The bandgap of CdGeP2 is 1.8 eV. The conduction band of Cd3As1.32P0.68 lies around 0.23 eV above its valence band.